NbCu₃Se₄
Band gap: 2.14 eV

Cu2Sn0.5Si0.5S3
Band gap: 1.4 eV

Cu₆Ge₆O₁₈
Band gap: 3.47 eV

CuIn₃Se₅
Band gap: 1.21 eV

CuZn
Band gap: 0 eV

Cu₃Sn
Band gap: 0 eV

KZrCuSe₃
Band gap: 0.9 eV

Cu₂Se
Band gap: 1.2 eV

CuSbS₂
Band gap: 1.5 eV

Cs₅Cu₃Cl₆I₂
Band gap: 3.74 eV